With a band gap of around 0.22 eV, MgTi(NiSb)2 is a narrow-gap material.

TaSb2 is metallic, so its band gap is 0 eV.

What is the band gap of Ca6As1.01Sb0.99N2? It is 1.5 eV.

The band gap is 4.0 eV in Sr2Sb2O7, against 0.98 eV in IrSb2.

Take the band gap of Cs3(Sb0.43Bi0.57)2Br9 to be 2.11 eV.

How wide is the band gap in Cs3Bi0.4Sb1.6Br9? It's 2.47 eV.

AgPbSbS3 is a semiconductor with a band gap of about 1.5 eV.

The valence and conduction bands of Pb5Sb8S17 are separated by about 1.5 eV.

SbTa3 is metallic, so its band gap is 0 eV.